The band gap is 0 eV for Lu(FeGe)2, 0.6 eV for CoGeTe, 0.3 eV for GeV4S8 (F-43m) and 0.2 eV for GeSbBiTe4.